Experiment gives Pb0.7Sn0.3Se0.7Te0.3 (Fm-3m, 1.4e+19 carriers per cm³, Hall, 295 K) a hole mobility of 380 cm²/(V s).